For Si6O3H6, Eg = 2.6 eV. Al4SiO8 is known to have a band gap of approximately 7.7 eV. La5Si3 has no band gap: it is a metal. The band gap of CuBaSiTe3 is approximately 1.65 eV. Take the band gap of EuCu2SiS4 to be around 2.36 eV. How wide is the band gap in Tl4SiS4? It's 2.2 eV. ZnSiAs2 has a wider band gap (1.7 eV) than Mg2Ge0.2Si0.8 (0.79 eV). Ti5Si3 has no band gap: it is a metal. Consider SiP2, which has a band gap of about 2.0 eV.